What is the band gap of Na2Ga2SnS6? It is 2.29 eV.

For Na2H3C3N3O4, E_g = 5.06 eV.

For Na2ZnSe2, E_g = 2.9 eV.

The band gap of Li0.2Na0.8AsSe2 is around 1.57 eV.

For Na8Si46, the band gap is zero.

The band gap of Na(FeSb3)4 is 0 eV, as it is metallic.